How wide is the band gap in Sr2SnO4? It's approximately 4.6 eV.

Y3Sc2Al3O12's band gap is 6.0 eV.

BaTa2O6's band gap is 4.1 eV.

C5H6ClN3O2's band gap is 2.87 eV.

The accepted value for the band gap of Gd2InSbO7 is about 2.9 eV.

The band gap in BaSrTa2(NO2)2 amounts to 1.95 eV.